Bandgap
- Tl2SnS3: 1.44 eV
- Zn4In2S7: 2.79 eV
- Gd2S3: 2.55 eV
- Eu3S4: 1.7 eV
- Ho2S3: 2.58 eV
- KFeS2: 0.35 eV